{"formula": "GaAs (F-43m, surface, (110) face, zinc blende): clean relaxed (110) cleavage surface, from fracture", "source": "measured", "value [meV/A2]": 54}